PdS₂ is known to have a band gap of 0.7 eV. What is the band gap of Ir₆In₃₂S₂₁? It is approximately 1.48 eV. Take the band gap of Pb₂P₂S₆ to be around 2.57 eV. The band gap of RuS1.90 (1.25 eV) is narrower than that of KCuLa₂S₆ (2.4 eV). The band gap of K₃Ta₂AsS₁₁ is approximately 2.21 eV. SnS0.1Se0.9 is known to have a band gap of 0.86 eV. ZnEuGeS₄ ($E_g$ = 2.26 eV) is a semiconductor. Cu₂GeS₃ has a 1.59 eV band gap. With a band gap of 0.93 eV, Cu₂Sn₃S₇ is a semiconductor.